{"formula": "Re3As7 (Im-3m, powder, 298 K): Fraction of the 16f arsenic site (the one bonded to 1 As and 3 Re) occupied by Ge in Re3GeAs6, where Ge replaces 1 As in 7; all the Ge sits on this site, and the 12d site holds only As", "source": "experimental", "value [fraction of the site]": 0.25}
{"formula": "Sr5Sn3 (I4/mcm, 293 K): Site preference of Si replacing Sn in Sr5Sn3: refined fraction of the 8-fold dumbbell site occupied by Si in Sr5Si1.25Sn1.75, while the 4-fold isolated-anion site stays fully Sn", "source": "experimental", "value [fraction of the site]": 0.63}